The accepted value for the band gap of Pb0.8Sn0.2Te is 0.2 eV.

AuSn has no band gap: it is a metal.

SnS0.1Se0.9 is characterized by a band gap of about 0.86 eV.

Tl4Sn5S12's band gap is 1.51 eV.

For Na2ZnSnS4, E_g = 3.1 eV.

Ca3Ir4Sn13 has a band gap of 0 eV. It is a metal.